formula & method & unit cell \\
\hline
CuH4C4N2Cl2 (C2/m, 293 K) & experiment & 11.66 Å³ per atom \\
CuSe3I (R-3m, 293 K) & experiment & a = 14.039 Å, c = 14.153 Å, 26.84 Å³ per atom \\
La0.437Li0.437Sr0.125TiO3 (Pm-3m) & experiment & a = 3.88 Å \\
In2FeS3.6Se0.4 (Fd-3m) & experiment & a = 10.659 Å \\
Cs2CdSn3Se8 (P212121, 293 K) & experiment & a = 7.934 Å, b = 12.734 Å, c = 18.539 Å, 33.44 Å³ per atom \\
CeO2 (Fm-3m, nanostructure) & experiment & a = 5.416 Å \\
Dy4CdPd (F-43m, powder) & experiment & a = 13.663 Å \\
CoH6C4O6 (P212121, 173 K) & experiment & a = 7.754 Å, b = 8.875 Å, c = 8.987 Å, 9.09 Å³ per atom \\
Bi4Au2O9 (Pbca) & experiment & a = 5.889 Å, b = 34.674 Å, c = 8.847 Å, 15.05 Å³ per atom \\
SrB12H12O8 (R-3) & experiment & a = 10.127 Å, c = 14.629 Å, 13.12 Å³ per atom \\
CsSi2BO6 (I41/acd) & experiment & a = 13.019 Å, c = 12.899 Å, 13.66 Å³ per atom \\
C6H5O3N (P212121) & experiment & a = 6.649 Å, b = 8.091 Å, c = 11.136 Å, 9.98 Å³ per atom \\